MnC2(SN)2
Gap: 4.2 eV

Mn3P
Gap: 0 eV

MnAs
Gap: 0 eV

Mn
Gap: 0 eV

MnSi
Gap: 0 eV

Mn3B4
Gap: 0 eV